CaLiAu is metallic, so its energy gap is 0 eV. CaI2 has a wider energy gap (6.0 eV) than Ca2GeGa2S6O (3.15 eV). CaPtIn2 is a metallic conductor, and has no energy gap. CaC6 is a metal (Eg = 0 eV). For CaCd2P2, the energy gap is approximately 1.58 eV. Take the energy gap of CaLa4Ti4O15 to be 3.79 eV. CaMgZnN2 possesses an energy gap of approximately 2.45 eV. The energy gap in Ca(ZnSb)2 amounts to about 0.26 eV. For Na2CaV4O12, Eg = 2.92 eV.